It takes around 1.95 eV to lift an electron across the forbidden gap of Cu1.92Zn0.98Ge0.18Si0.85Se4. Indium gallium zinc oxide (InGaZnO₄) is characterized by a forbidden gap of 3.5 eV.